Reported measurements

Q: What melting point has been measured for GeRu (P213)?
A: 1778 K.